Values from experiment

formula, source, value [GPa]
"InS (Pnnm): Pressure (compression, not biaxial strain) at which orthorhombic InS transforms to its monoclinic high-pressure phase, uncertainty 0.3 GPa", lab-measured, 5
"GaMo2C (P63/mmc): Pressure above which the (100) X-ray reflection of hexagonal (P63/mmc) Mo2GaC splits on compression; the authors tentatively ascribe the splitting to a second-order transition to a mixture of hexagonal and monoclinic structures, so the monoclinic phase is not established", lab-measured, 15